The band gap of Ga1.8In0.2O3 is 4.36 eV.

ZnGaTe₂ is a semiconductor whose band gap is 1.2 eV.

CdGa₂S₂Se₂ exhibits a band gap of 2.67 eV.

Ga₂GeSnSe₆ has a 1.98 eV band gap.

Gallium iodate (E_g = 3.94 eV) is a wide-gap material.

With a band gap of around 3.4 eV, gallium nitride (GaN) is a wide-gap material.